Another example is EuCu2SiS4, with a bandgap of 2.36 eV.

LaNi2Cu3 has a bandgap of 0 eV. It is a metal.

The accepted value for the bandgap of CNTSe is 1.1 eV.

Cu3YS3 is a semiconductor. Its bandgap is 1.78 eV.